compound & method & birefringence \\
\hline
RbTiPO5 (Pna21, at 1064 nm) & experiment & 0.088 \\
MoH2Te2O8 (I-4, at 546 nm, tetragonal I-4) & experiment & 0.53 \\